Experiments find that CaBeB2O5 (P21/c) has a unit cell of 9.2 Å³ per atom.
Experiment gives ZnP2H14C2N6O6 (Fdd2, 298 K) a unit cell of a = 11.73 Å, b = 15.21 Å, c = 14.18 Å, 10.2 Å³ per atom.
Experiments find that NaLi2BO3 (P21/c) has a unit cell of 9.8 Å³ per atom.
Experiments find that Ba4Cu3Ge20 (Pm-3n) has a unit cell of a = 10.68 Å, 22.5 Å³ per atom.
Experiments find that Ba3Al2Si2 (Immm) has a unit cell of a = 4.2 Å, b = 5.08 Å, c = 19.57 Å, 29.9 Å³ per atom.
Experiments find that AgC2S2(OF)6 (P-1) has a unit cell of a = 4.91 Å, b = 5.11 Å, c = 11.03 Å.
Experiments find that K3TmSi2O7 (P63/mcm) has a unit cell of a = 9.8 Å, c = 14.29 Å, 15.2 Å³ per atom.
Experiment gives WS8Cl6 (P-1) a unit cell of 25.8 Å³ per atom.
Experiment gives MgH18C6S2N4O12 (P-1, 298 K) a unit cell of 9.9 Å³ per atom.
Experiments find that Ni1.98V0.97Al1.05 (Fm-3m) has a unit cell of a = 5.8 Å.
Experiments find that KTmS2 (R-3m, 293 K) has a unit cell of a = 3.98 Å, c = 21.84 Å, 24.9 Å³ per atom.
Experiment gives C17H14S2 (Cc, 300 K) a unit cell of 10.5 Å³ per atom.